How wide is the band gap in Re6Se8Cl2? It's 1.58 eV. It takes 1.12 eV to lift an electron across the band gap of Nb3Cl8.